How wide is the band gap in Ba3In2Ag2Se2O5? It's 1.44 eV. Chromium antimony triselenide ($E_g$ = 0.7 eV) is a semiconductor.